| Material | Bandgap (eV) |
|---|---|
| BS | 3.1 |
| HoNi2B2C | 0 |
| Co3B | 0 |
| CeBRh3 | 0 |